For Na6ZnSe4, the band gap is approximately 3.0 eV. For ZnBi12O20, the band gap is 2.69 eV. It takes 3.75 eV to lift an electron across the band gap of Zn2Te3O8. Cu2ZnSn0.1Ge0.9S4 has a wider band gap (2.2 eV) than Cu2ZnSnSe4 (1.0 eV). Zn0.88Mn0.12Te is known to have a band gap of about 2.32 eV. For IrZn2, the band gap is zero. Ni3ZnN is a metal ($E_g$ = 0 eV). CsZnPrTe3 ($E_g$ = 2.12 eV) is a semiconductor. It takes about 3.1 eV to lift an electron across the band gap of ZnS0.7O0.3.